[measured] CdSe (F-43m, 300 K): LO phonon frequency of zincblende Cd1-xZnxSe at x = 0.94 (252.2 cm-1 in pure ZnSe; it rises with Zn content): value = 248.4 cm-1